HfTiO4 (Pbcn, powder, orthorhombic alpha-PbO2 type, disordered, 298 K) | experimental | formation enthalpy -2034 kJ/mol
C11H8O2 (P21/c, 298.15 K) | experimental | formation enthalpy -346.1 kJ/mol
MoSi2 (I4/mmm, 298 K) | experimental | formation enthalpy -137.1 kJ/mol
InP (F-43m, 298 K) | experimental | formation enthalpy -75 kJ/mol
NiCO3 (R-3c, powder, 298.15 K) | experimental | formation enthalpy -713.5 kJ/mol
AlPt (P213) | experimental | formation enthalpy -199.9 kJ/mol
BeS (F-43m, 298 K) | experimental | formation enthalpy -233 kJ/mol
WO2 (P21/c, 298 K) | experimental | formation enthalpy -589.6 kJ/mol
Cs2PuCl6 (P-3m1, 298.15 K) | experimental | formation enthalpy -1982 kJ/mol
KAuBr4 (P21/c) | experimental | formation enthalpy -486.1 kJ/mol
PbMoO4 (I41/a) | experimental | formation enthalpy -1060 kJ/mol
Zr7Ni10 (Cmce) | experimental | formation enthalpy -886.9 kJ/mol